Table 9. Forbidden gap of some solids
Material	$E_g$ (eV)
Pb₃Sb₈S₁₅	1.6
KPb₂C₂O₆F	3.9
lead bismuth oxybromide (PbBiO₂Br)	2.47
Pb₂VO₂(SeO₃)₂Cl	2.41
lead bismuth niobate (PbBi₂Nb₂O₉)	2.88
CsPb₂Br₅	3.4
Pb₁₉As₂₆S₅₈	1.59
barium orthoplumbate	1.7
Pb0.1Cd0.9I2	2.96
PbBi₂O₆	1.92